Eu3In2P4 exhibits a band gap of 0.5 eV. The conduction band of CsEuCl3 lies approximately 2.91 eV above its valence band. The valence and conduction bands of Eu3S4 are separated by 1.7 eV. Lu2EuSe4's band gap is around 1.7 eV. The band gap in Eu(CdP)2 amounts to 1.23 eV. Eu has a band gap of 0 eV. It is a metal.